CsAgCl₂ is a wide-gap material with a band gap of 4.17 eV.

For CsGeB₃O₇, $E_g$ = 5.76 eV.